Some typical values of the band gap are 2.62 eV for Bi0.6Dy0.4VO4, 0.13 eV for DyNiSb, 5.41 eV for DyOBr and 2.8 eV for Dy3GaS6.